Another example is ZnAl2S4, with a band gap of 3.42 eV. Zn0.9Ge0.9Ga0.2N2's band gap is 3.05 eV. AuZn3 is a metal, with no band gap. The valence and conduction bands of Na2ZnGe2S6 are separated by around 3.25 eV.